The band gap is 2.05 eV for Tl2Hg3S4, 1.41 eV for HgBi2S4, 2.27 eV for Li2HgGeSe4, 2.54 eV for CsHgYSe3, 1.7 eV for Cs4HgSe4HO0.5 and 2.37 eV for mercury(I) iodide.